The conduction band of LuFeO3 lies approximately 2.06 eV above its valence band. For silver niobium oxide (AgNbO3), the gap is approximately 2.8 eV. It takes approximately 0.12 eV to lift an electron across the gap of hexavanadium tridecaoxide (V6O13). The valence and conduction bands of gadolinium(III) oxide (Gd2O3) are separated by 5.3 eV. Lithium orthotantalate (Li3TaO4) exhibits a gap of 4.65 eV. What is the gap of LaORuP? It has none, as it is a metal.